Measured properties

Experiments find that Pd (Fm-3m, 293 K) has a linear thermal expansion coefficient of 11.6 10⁻⁶/K.

Experiment gives SiO2 (P3221, along c, at 293 K, from an analysis of published data) a linear thermal expansion coefficient of 7.43 10⁻⁶/K.

Experiments find that PdSn4 (Ccce, along b, 298 K) has a linear thermal expansion coefficient of 28.18 10⁻⁶/K.

Experiments find that TmPO4 (I41/amd, from 293 to 1,273 K, on a polycrystal) has a linear thermal expansion coefficient of 6 10⁻⁶/K.